| Material | Bandgap (eV) |
|---|---|
| Pb0.94Sn0.06Se0.94Te0.06 | 0.16 |
| Cd2P2Se6 | 2.28 |
| MnGa2Se4 | 2.5 |
| Tl2CdGeSe4 | 1.71 |